Band gap
- As: 0.3 eV
- V3AsN: 0 eV
- CsBaAsS4: 2.91 eV
- PtAs2: 0.5 eV
- In0.821Ga0.179As: 0.54 eV
- AgAs2La: 0 eV
- Pb19As26S58: 1.59 eV
- LaRu2As2: 0 eV
- RuAs2: 0.8 eV
- AsSBr: 2.5 eV